formula & method & unit cell \\
\hline
C8H8Br2O (P21, 298 K) & experiment & 12.03 Å³ per atom \\
CaTi4(FeO4)3 (Im-3, powder) & experiment & a = 7.467 Å \\
Al2GeO4F2 (Pnma, 302 K) & experiment & a = 8.985 Å, b = 8.521 Å, c = 4.755 Å, 10.11 Å³ per atom \\
LiNiVF6 (P42/mnm) & experiment & c = 9.142 Å \\
LiVSi2O6 (C2/c, powder, monoclinic pyroxene, 300 K) & experiment & a = 9.634 Å, b = 8.586 Å, c = 5.304 Å \\
Na3AlSe3 (P21/c) & experiment & 25.46 Å³ per atom \\
Li3TbBi2 (P-3m1, 200 K) & experiment & a = 4.617 Å \\
GaH16C5N3 (P21/c, 150 K) & experiment & 9.41 Å³ per atom \\